Bandgap
- Bi4Br3IO4: 2.02 eV
- Ce3Br(SiS4)2: 2.82 eV
- Pb7S2Br10: 2.0 eV
- BiBr: 0.22 eV
- Cs2SnCl4.25Br1.75: 3.77 eV
- Pb3.0SBr1.2I2.8: 2.26 eV